Co2MnGe is a metallic conductor, and has no band gap.

Manganese diboride is metallic, so its band gap is 0 eV.

With a band gap of around 1.8 eV, BiMnVO5 is a semiconductor.

Manganese germanium nitride has a band gap of about 2.5 eV.

Sodium manganese phosphate (NaMnPO4) is characterized by a band gap of 5.18 eV.

Manganese monogermanide is a metallic conductor, and has no band gap.

Manganese silicon nitride (MnSiN2) is characterized by a band gap of around 3.5 eV.

TbMn2O5's band gap is around 1.4 eV.

What is the band gap of Ni2MnGa? It has none, as it is a metal.

Copper manganese tin sulfide (Cu2MnSnS4) is known to have a band gap of approximately 1.59 eV.